BaCu₃InS₄ is characterized by a band gap of 2.02 eV.

The conduction band of Tl₂S₅ lies about 1.5 eV above its valence band.

LaS0.813Se0.187F is characterized by a band gap of approximately 2.53 eV.

Going from MnSb₂S₄ to BaGa₂GeS₆, the band gap rises from 1.0 eV to 3.26 eV.

Another example is SnS1.7Se0.3, with a band gap of around 1.87 eV.

Tb₄GaSbS₉ is a semiconductor. Its band gap is 2.44 eV.

Take the band gap of SrEr₂S₄ to be about 3.54 eV.

Consider Nd₂S₃, which has a band gap of 2.65 eV.

The valence and conduction bands of CrAg(PS₃)₂ are separated by approximately 1.32 eV.